Consider EuV2BiO8, which has a band gap of about 2.64 eV. For Eu(CdP)2, the band gap is 1.23 eV. Eu(MgBi)2 has a 0.3 eV band gap. EuAuAs has no band gap: it is a metal.